Measured properties

- Al2O3 (R-3c, (11-20) face, 1873 K): Surface energy of the prismatic A {11-20} face of sapphire divided by that of the basal (0001) face, from cavity shapes equilibrated at 1600 °C in a bulk crystal (thick limit, not a thickness series). A ratio above 1 means {11-20} costs more energy, here by 12%: value (measured) 1.12 ratio (dimensionless)